For Mn(SbO₂)₂, the bandgap is 2.65 eV.

The bandgap of Cs3Bi1.6Sb0.4Br9 is about 2.52 eV.

How wide is the bandgap in BaGa₂Sb₂? It's 0.35 eV.

The bandgap of Sm₄GaSbS₉ is 2.23 eV.

Take the bandgap of K₃Sb (α) to be 1.1 eV.

With a bandgap of 3.1 eV, Ti0.95Sb0.05O2 is a wide-gap material.